Cs2KBiCl6 has a 3.35 eV band gap. Cs3Bi2Cl9 ($E_g$ = 3.28 eV) is a wide-gap material. NaCl possesses a band gap of about 8.7 eV. The band gap of C16H22Cl6F2N2Sn is 4.24 eV. Consider AgCl, which has a band gap of 3.2 eV. BiTeCl has a 0.7 eV band gap.